Band gap
- Na₃C₃N₃O₃: 5.06 eV
- Fe₂TiO₅: 2.2 eV
- La₂Sn₂O₇: 4.5 eV
- Ba₂Ca(BO₂)₆: 6.97 eV
- TeO₃: 3.25 eV
- Ti₄O₇: 0.25 eV